AsRh is a metal, with no bandgap.

LaZnAsO is known to have a bandgap of 1.5 eV.

ZnAs₂ is a semiconductor. Its bandgap is around 0.92 eV.

BaCr₂As₂ has no bandgap: it is a metal.

Nb₃As is metallic, so its bandgap is 0 eV.

The bandgap of AgCdAsS₃ is approximately 2.2 eV.

What is the bandgap of SrPt₂As₂? It has none, as it is a metal.

The conduction band of Mg₃As₂ lies around 2.6 eV above its valence band.

Consider AgAsSe₂, which has a bandgap of around 0.9 eV.

LiAsSe₂'s bandgap is 1.06 eV.